Table 2. Band gap of some solids
Material	Eg (eV)
yttrium indate (YInO3)	3.8
Pr2TeO2	2.6